Forbidden gap
- KCaF₃: 10.86 eV
- SmSF: 2.53 eV